Band gap
- PdPAs: 0.45 eV
- HfOsP: 0 eV
- Yb2Ni12P7: 0 eV
- EuMn2P2: 0.68 eV
- Zn3(PS4)2: 3.3 eV
- Ag6PS5Cl: 2.01 eV
- trinickel bis(orthophosphate) (Ni3(PO4)2): 4.74 eV
- BaTi(PO4)2: 3.8 eV
- K4GeP4S12: 3.0 eV
- UPS: 0 eV